Consider CsBi4Te6, which has a bandgap of about 0.1 eV.

BiNiO3 (E_g = 1.1 eV) is a semiconductor.

Consider Be0.6Zn0.4O, which has a bandgap of 5.01 eV.

For Nb2Be17, the bandgap is zero.